{"formula": "Na4Fe2P3O12 (R-3c, 293 K)", "source": "experimental", "unit cell": "a = 8.954 Å, c = 21.28 Å, 11.73 Å³ per atom"}
{"formula": "Na3Li3Al2F12 (Ia-3d)", "source": "experimental", "unit cell": "a = 12.1 Å, 11.07 Å³ per atom"}
{"formula": "Se (R-3)", "source": "experimental", "unit cell": "a = 11.362 Å, c = 4.429 Å, 27.51 Å³ per atom"}
{"formula": "GaCuSe2 (I-42d)", "source": "experimental", "unit cell": "a = 5.607 Å, c = 10.99 Å"}
{"formula": "H8C5SN2O4 (P21/c, 120 K)", "source": "experimental", "unit cell": "9.71 Å³ per atom"}
{"formula": "H2C3SN3F3 (P21/c, 120 K)", "source": "experimental", "unit cell": "12.71 Å³ per atom"}
{"formula": "C14H16Cl2PdS2 (P-1, 150 K)", "source": "experimental", "unit cell": "11.41 Å³ per atom"}
{"formula": "Cr2GaC (P63/mmc)", "source": "experimental", "unit cell": "a = 2.88 Å, c = 12.61 Å"}